SrCu2Sb2
Band gap: 0 eV

Ca2GdSbO6
Band gap: 4.7 eV

Na3Sb
Band gap: 1.1 eV

PtSb2
Band gap: 0.1 eV